Laboratory data

## FeAs2 (Pnnm, for ⁷⁵As, at room temperature, by spin-echo nuclear quadrupole resonance, on a coarse powder, for As)
Lab-measured results
NQR frequency: 71 MHz